Experimental results

According to lab measurements, CaFe(SiO3)2 (C2/c, 293 K) has an elastic constant C46 of -10 GPa.
According to lab measurements, Ga2O3 (C2/m) has an elastic constant C46 of 5.59 GPa.